The valence and conduction bands of CsCl are separated by 8.3 eV. It takes around 4.39 eV to lift an electron across the band gap of CuAlBrCl3.